| Material | E_g (eV) |
|---|---|
| TiB | 0 |
| La3Ni2B2N3 | 0 |
| VB | 0 |
| B4Ir4Tm | 0 |
| BC2N | 2.0 |
| Ba2Ca(BO2)6 | 6.97 |